| formula | unit cell, experimental |
|---|---|
| SmSI (R-3m) | a = 4.54 Å, c = 32.69 Å, 32.42 Å³ per atom |
| SrZnF4 (I41/a) | a = 5.448 Å, c = 11.657 Å, 14.42 Å³ per atom |
| YbInNi4 (F-43m) | a = 6.98 Å |
| Mn3B7IO13 (Pca21) | a = 8.76 Å, b = 8.694 Å, c = 12.347 Å, 9.79 Å³ per atom |
| RuRh (P63/mmc) | a = 2.709 Å, c = 4.309 Å |
| KCuF3 (I4/mcm) | a = 5.86 Å, c = 7.853 Å, 13.48 Å³ per atom |
| CaScBO4 (Pnma, 296 K) | a = 10.283 Å, b = 3.364 Å, c = 9.432 Å, 11.65 Å³ per atom |
| Ba2Cu(BO3)2 (Pnma) | a = 8.023 Å |